SrP2 is a semiconductor with a bandgap of 1.3 eV. Strontium aluminate (SrAl2O4) is known to have a bandgap of 6.5 eV. SrHgGeSe4 is characterized by a bandgap of 2.42 eV. Take the bandgap of Sr2Ni0.8Zn0.2TeO6 to be 3.76 eV. Sr(RuO3)2 is a narrow-gap material with a bandgap of 0.4 eV. Eg(strontium pyroniobate) = 3.9 eV. SrGe2O3S2 and Na2SrSiS4 have bandgaps of 3.73 and 3.87 eV, respectively. With a bandgap of 2.96 eV, Sr3Ge2O4Se3 is a semiconductor. Tristrontium aluminate (Sr3Al2O6) has a bandgap of approximately 6.3 eV.